With a bandgap of approximately 1.4 eV, Ca3Cu2O4Cl2 is a semiconductor.

With a bandgap of approximately 3.91 eV, KSr4B3O9 is a wide-gap material.

YOF possesses a bandgap of 7.2 eV.

It takes about 9.0 eV to lift an electron across the bandgap of Al2O3 (sapphire).